Manganese selenide (MnSe)'s band gap is around 2.5 eV. Eg(manganous oxide) = 3.6 eV. Manganic oxide (Mn2O3) has a band gap of around 0.45 eV. Eg(MnC2(SN)2) = 4.2 eV.